Band gap
- GdRh3C: 0 eV
- gadolinium sesquisulfide (Gd2S3): 2.55 eV
- CALGO: 4.5 eV
- CsHgGdSe3: 2.54 eV
- GdRh3B: 0 eV
- Gd3Sc2Ga3O12: 6.4 eV
- Gd2SnSe5: 1.7 eV
- Y2GdSbO7: 2.44 eV
- Ca2GdSbO6: 4.7 eV
- CsZnGdTe3: 2.12 eV